| Compound | Eg (eV) |
|---|---|
| Sn2P2Se6 | 1.73 |
| NbPS | 0 |
| AgZnPS4 | 2.76 |
| Li3InP2 | 1.99 |
| YP | 1.0 |
| BaCd2P2 | 1.46 |
| Al1.04In0.96P2 | 2.3 |
| Mo8P5 | 0 |
| Zn3(PS4)2 | 3.3 |
| CsCuPSe3 | 2.44 |